The forbidden gap in IrSe₂ amounts to 1.0 eV. GeIrZr has a forbidden gap of 0 eV. It is a metal. For GeHfIr, the forbidden gap is zero. For IrZn₂, the forbidden gap is zero. IrSb₂ is known to have a forbidden gap of 0.98 eV. CeIrSi₃ is a metal, with no forbidden gap.